The band gap in Ba3In2O5Cu2S0.5Se1.5 amounts to 1.44 eV. Another example is copper indium disulfide (CuInS2), with a band gap of 1.53 eV. How wide is the band gap in indium(II) sulfide (InS)? It's about 1.9 eV. Al0.28In1.72Se3 is a semiconductor whose band gap is about 2.0 eV. AgGa0.5In0.5Se2 is known to have a band gap of 1.4 eV. CeIn3 has a band gap of 0 eV. It is a metal. Take the band gap of Ga0.5In0.5As to be 0.72 eV. For Ag0.5In0.5ZnS2, the band gap is around 1.95 eV. Another example is InSbSe3, with a band gap of approximately 1.1 eV. Ag2In2GeSe6 is a semiconductor. Its band gap is 1.55 eV.